Bandgap
- PbGd2Te4: 0.46 eV
- GdMnO3: 1.2 eV
- Gd2SO2: 4.6 eV
- Ba2GdSbO6: 4.46 eV